The valence and conduction bands of ScCuCa0.05O2 are separated by 3.93 eV. The band gap of La3Ni4P4O2 is 0 eV, as it is metallic. ZrTiO4 has a band gap of about 3.65 eV. La5Cu6O4S7 exhibits a band gap of around 2.0 eV. How wide is the band gap in GdAl3(BO3)4? It's 7.08 eV. With a band gap of 0.34 eV, CaIrO3 is a narrow-gap material.